GaAs0.2Sb0.8 has a forbidden gap of about 0.68 eV. Cs3Sb1.86Bi0.14Cl9 is a semiconductor whose forbidden gap is approximately 2.88 eV. The forbidden gap in CrSb2 amounts to about 0.16 eV. The valence and conduction bands of PbBi0.4Sb1.6Te4 are separated by 0.16 eV.